| Compound | $E_g$ (eV) |
|---|---|
| Na₂Ga₂SnS₆ | 2.29 |
| CuGaS₂ | 2.43 |
| In0.93Ga0.07As | 0.48 |
| AgGaSe₂ | 1.8 |